TaN is a metal ($E_g$ = 0 eV). The band gap of NaNO₂ is around 3.14 eV. Si₂Al₄O₄N₄ exhibits a band gap of 5.0 eV. Li₃AlN₂ is a wide-gap material with a band gap of around 4.4 eV. $E_g$(Ni(CN)₂) = 2.0 eV. $E_g$(Y₂Ta₂O₅N₂) = 2.2 eV. What is the band gap of ThNCl? It is 3.79 eV. Ca₂ZnN₂ ($E_g$ = 1.6 eV) is a semiconductor. Ca₂Si₅N₈ is known to have a band gap of approximately 4.96 eV. For MnC₂(SN)₂, $E_g$ = 4.2 eV.